According to lab measurements, PrNiO3 (Pnma) has a unit cell of a = 5.388 Å, b = 7.616 Å, c = 5.415 Å, 11.11 Å³ per atom.

In the laboratory, KCr(SO4)2 (P-3, powder, 298 K) shows a unit cell of a = 4.756 Å, c = 8.048 Å.

In the laboratory, Pt (Fm-3m) shows a unit cell of a = 3.911 Å, 14.96 Å³ per atom.

In the laboratory, Mo0.58W0.42Te2 (Pmn21, 300 K) shows a unit cell of c = 13.922 Å.

According to lab measurements, LiGa2Pd (Fm-3m) has a unit cell of a = 6.055 Å, 13.87 Å³ per atom.

In the laboratory, Mo3H9I3Cl4O4 (P21/c) shows a unit cell of 18.45 Å³ per atom.

According to lab measurements, Cu3AsS4 (Pmn21) has a unit cell of a = 7.426 Å, b = 6.452 Å, c = 6.163 Å, 18.46 Å³ per atom.

According to lab measurements, Sr2CoO2Cu2Te2 (I4/mmm, powder, 298 K) has a unit cell of a = 4.152 Å, c = 19.547 Å.

In the laboratory, Ba3Y2Cu2PtO10 (C2/m) shows a unit cell of 14.38 Å³ per atom.

In the laboratory, ScFe6Ge4 (R-3m, powder, 295 K) shows a unit cell of a = 5.071 Å.

According to lab measurements, In6S7 (P21/m) has a unit cell of c = 17.166 Å.

According to lab measurements, C9H14Br (P-1, 173 K) has a unit cell of 9.23 Å³ per atom.

According to lab measurements, Ba3FeIr2O8.5 (P63/mmc, 6-layer polytype) has a unit cell of a = 5.74 Å.

According to lab measurements, Na2B5H5O12 (P-1) has a unit cell of 10.10 Å³ per atom.

In the laboratory, CeZnB5O10 (P21/c) shows a unit cell of 9.29 Å³ per atom.

According to lab measurements, ZrB2 (P6/mmm, polycrystal, 87.2% dense) has a unit cell of c = 3.517 Å.

In the laboratory, Y2Pd2Pb (P4/mbm) shows a unit cell of a = 7.726 Å, c = 3.678 Å, 21.95 Å³ per atom.

In the laboratory, As2S3 (P21/c, powder, monoclinic layered orpiment) shows a unit cell of a = 4.22 Å, b = 9.57 Å, c = 11.46 Å.

According to lab measurements, CuH6C4N3 (Iba2, 293 K) has a unit cell of a = 8.042 Å, b = 11.531 Å, c = 17.351 Å, 9.58 Å³ per atom.

In the laboratory, Tm5Pt2In4 (Pbam, polycrystal, 295 K) shows a unit cell of a = 7.921 Å, b = 17.893 Å.

According to lab measurements, Ba2ThCu2S5 (C2/m, 100 K) has a unit cell of 23.49 Å³ per atom.

According to lab measurements, C3H3Br (P-1, 226 K) has a unit cell of 12.10 Å³ per atom.

According to lab measurements, Li2H2SO5 (P21, 90 K) has a unit cell of a = 5.448 Å, b = 4.834 Å, c = 8.141 Å.

In the laboratory, Cu60Pd40 (Fm-3m, disordered fcc, Cu type) shows a unit cell of a = 3.739 Å.

In the laboratory, SrHIO (Pnma, powder) shows a unit cell of c = 10.737 Å.

According to lab measurements, PbHf0.3Ti0.7Fe0.006O3 (P4mm) has a unit cell of a = 3.969 Å, c = 4.103 Å.

According to lab measurements, Ba2TiZrO6 (Pm-3m) has a unit cell of a = 4.101 Å.

According to lab measurements, AlBMo (Cmcm) has a unit cell of a = 3.212 Å, b = 13.985 Å, c = 3.102 Å, 11.61 Å³ per atom.

According to lab measurements, UIrAl (P-62m, 295 K) has a unit cell of a = 6.958 Å.

According to lab measurements, C6H2N3Br3 (P21/c, 80 K) has a unit cell of 15.95 Å³ per atom.

In the laboratory, Ba2Na2US4O2 (P-1, 100 K) shows a unit cell of 22.92 Å³ per atom.

In the laboratory, Bi1.5Mg0.225Fe0.525Ta1.5O7 (Fd-3m, cubic pyrochlore) shows a unit cell of a = 10.501 Å.